The accepted value for the band gap of silver monofluoride (AgF) is 2.8 eV.

Another example is silver sulphite, with a band gap of 3.31 eV.

The conduction band of AgAlP2Se6 lies approximately 2.42 eV above its valence band.

The conduction band of AgBi(PS3)2 lies 1.7 eV above its valence band.

Ag2BiO3 possesses a band gap of around 1.25 eV.

The band gap of AgTe is around 0.73 eV.

Silver gallium telluride is characterized by a band gap of 1.32 eV.

AgMg3 is a metallic conductor, and has no band gap.

What is the band gap of silver subfluoride? It has none, as it is a metal.

With a band gap of 1.1 eV, AgIn5Se8 is a semiconductor.